The band gap is 0.08 eV for TiSe2, 0.78 eV for SnZr0.58Ti0.42Se3, 0 eV for PrTi2Al20, 0 eV for Ti3Au, 1.8 eV for Cs2TiBr6, 3.18 eV for Ti0.993V0.007O2, 0.38 eV for Gd4Ti(SeO)4, 3.1 eV for Bi12TiO20, 3.85 eV for CsLa2Ti2NbO10 and 0 eV for Ti2Nb.